Some typical values of the bandgap are 0.13 eV for CeFe4P12, 2.92 eV for KAg2PS4, 2.2 eV for GaP0.8As0.2 and 0 eV for V3PN.